It takes about 1.6 eV to lift an electron across the band gap of Pb₉As₄S₁₅. The valence and conduction bands of Ga₄SnS₇ are separated by 3.1 eV. The conduction band of KLaGeS₄ lies about 3.4 eV above its valence band. How wide is the band gap in KSb₅S₈? It's 1.82 eV. Take the band gap of SrScCuS₃ to be about 2.24 eV. Cadmium thioindate (CdIn₂S₄) is a semiconductor whose band gap is approximately 2.28 eV.